The band gap in lead(II) carbonate (PbCO3) amounts to 4.4 eV.

Another example is (Al0.17Ga0.83)2O3, with a band gap of about 4.98 eV.